- TlFeS2 (C2/m, by magnetic susceptibility, on a single crystal): direction of the moments (measured) perpendicular to the 5.32 Å axis
- Ca3Co2O6 (R-3c, at 2.2 K, by neutron diffraction, on a single crystal): direction of the moments (measured) along c
- SmAg2Ge2 (I4/mmm, down to 1.8 K, by magnetic susceptibility, on a single crystal): direction of the moments (measured) along c
- CaMn2Ge2 (I4/mmm, at 2 K, by neutron diffraction, on a polycrystal): direction of the moments (measured) along c